Experimental results

According to lab measurements, Cs (Im-3m, with the zero-point energy taken out) has a cohesive energy of 0.81 eV per atom.
In the laboratory, AlP (F-43m, with the zero-point energy taken out) shows a cohesive energy of 4.31 eV per atom.
In the laboratory, GaAs (F-43m, with the zero-point energy taken out) shows a cohesive energy of 3.34 eV per atom.